| Compound | Band gap (eV) |
|---|---|
| Zr₄Rh₂O | 0 |
| Gd₂InSbO₇ | 2.9 |